How wide is the band gap in La5As2S9Cl3? It's about 2.87 eV. Ag2MnSnS4 has a band gap of 2.0 eV. The band gap in Bi2Te1.6S1.4 amounts to 0.2 eV. NaMo6S8 is metallic, so its band gap is 0 eV. The valence and conduction bands of SrCdGeS4 are separated by around 2.6 eV. With a band gap of 0.22 eV, Hf3Fe(CuS4)2 is a narrow-gap material. The valence and conduction bands of Zn3(PS4)2 are separated by about 3.3 eV. The valence and conduction bands of SnS0.1Se0.9 are separated by 0.86 eV. The band gap of CuRh2S4 is 0 eV, as it is metallic. The accepted value for the band gap of Cu2EuGeS4 is around 2.32 eV.